Band gap
- Zr0.2Ti0.8S3: 1.19 eV
- Ti₂In₅: 0 eV
- Ti₇₀Nb₃₀: 0 eV
- Sr₃Ti₂O₅F₄: 3.51 eV